Table 2. Band gap of some solids
Material	Eg (eV)
BaCuSeF	3.0
LiEuPSe4	2.0
Sr3Ge2O4Se3	2.96
Li2BaSnSe4	2.18
Tb4O4Se3	1.38
As2Se3	2.1